| Material | E_g (eV) |
|---|---|
| K2SrTa2O7 | 3.8 |
| K6CdTe4 | 2.51 |